Values from experiment

According to lab measurements, CaTiSiO5 (P21/c, 294 K) has a unit cell of 11.59 Å³ per atom.
In the laboratory, Rb3Nb6SBr17 (C2/c) shows a unit cell of 28.09 Å³ per atom.
In the laboratory, VClO (P2/c, powder, 2 K) shows a unit cell of a = 3.29 Å.
In the laboratory, Fe2.397Mn0.588O4 (Fd-3m) shows a unit cell of a = 8.472 Å.
In the laboratory, LiBH8C4O3F4 (P212121, 110 K) shows a unit cell of a = 5.173 Å, b = 11.741 Å, c = 13.35 Å, 9.65 Å³ per atom.
According to lab measurements, Pu5Pt3 (P63/mcm) has a unit cell of a = 8.49 Å, c = 6.084 Å, 23.74 Å³ per atom.
According to lab measurements, Cs3GaAs2 (P21/c) has a unit cell of 40.30 Å³ per atom.
In the laboratory, BaMg(CO3)2 (R-3c, 293 K) shows a unit cell of a = 5.021 Å, c = 33.581 Å.
In the laboratory, VH6C2SeNO5 (P21/c, 100 K) shows a unit cell of 9.34 Å³ per atom.
According to lab measurements, Cr0.8Fe1.2O3 (R-3c) has a unit cell of a = 5.016 Å, c = 13.64 Å.
According to lab measurements, CeAl5Pt3 (Pnma, 291 K) has a unit cell of a = 20.651 Å, b = 4.138 Å, c = 7.284 Å, 17.29 Å³ per atom.
According to lab measurements, GaMo4Se8 (Imm2, 45 K) has a unit cell of a = 7.158 Å, b = 7.217 Å, c = 10.166 Å, 20.20 Å³ per atom.